$E_g$(LiNb0.55Ta0.45O3) = 3.97 eV. Li2Nd2Ti3O10's bandgap is around 3.65 eV. What is the bandgap of LiGe2N3? It is 4.16 eV. Li0.062Ni0.938O exhibits a bandgap of 3.89 eV. What is the bandgap of Li2Ga2GeS6? It is about 3.51 eV. For Li3PO4, $E_g$ = 8.0 eV. Cs2LiYCl6 has a wider bandgap (7.5 eV) than LiBa2GaS4 (3.54 eV). Li3GaN2 is a wide-gap material whose bandgap is around 4.15 eV. Consider Li2SrGeS4, which has a bandgap of 3.75 eV.